Q: What hardness has been measured for Ir2Si (Pnma, a Vickers hardness, under 0.1 N, by microindentation, on an Ir/SiC diffusion couple)?
A: 12 GPa.

Q: What hardness has been measured for Ir3Si (I4/mcm, a Vickers hardness, under 0.1 N, by microindentation, on an Ir/SiC diffusion couple)?
A: 12 GPa.